EuFe2P2 is a metal (Eg = 0 eV). FeAsSe (Eg = 0.6 eV) is a semiconductor.